With a band gap of 1.75 eV, RbHgSbSe3 is a semiconductor. E_g(Al0.28In1.72Se3) = 2.0 eV. LaS0.108Se0.892F has a 2.23 eV band gap. Consider HfS0.8Se1.2, which has a band gap of 1.54 eV. Going from silver chromium diselenide to K2Zn3Se4, the band gap rises from 0.5 eV to 3.0 eV.